For NaEr(MoO4)2, $E_g$ = 3.69 eV. With a bandgap of around 1.79 eV, EuErCuSe3 is a semiconductor. What is the bandgap of ErMnO3? It is 1.6 eV. Er(FeGe)2 is a metal, with no bandgap.